The band gap of YHg3 is 0 eV, as it is metallic.

In0.4Ga1.6HgSe4 has a 1.99 eV band gap.

Hg5Tl7 is a metal, with no band gap.

Tl2SnHgSe4 is known to have a band gap of about 1.26 eV.

The conduction band of KHgSb lies about 0.2 eV above its valence band.

With a band gap of 3.5 eV, Hg2Cl2 is a wide-gap material.

How wide is the band gap in BaHgSnS4? It's 2.77 eV.

What is the band gap of Hg4Na? It has none, as it is a metal.

What is the band gap of Hg2Mg? It has none, as it is a metal.

It takes around 0.16 eV to lift an electron across the band gap of Cd0.2595Hg0.7405Te.